| Crystal | Gap (eV) |
|---|---|
| SbF3 | 4.3 |
| LaFS0.25Se0.75 | 2.28 |
| AgF | 2.8 |
| SnI2(O3F)2 | 4.08 |
| BaMgF4 | 9.5 |
| AgF2 | 2.2 |
| Al2(FeSi)3 | 0.18 |
| FeGa2.634Al0.366 | 0.4 |
| FeSi2 | 0.85 |
| Fe3Th7 | 0 |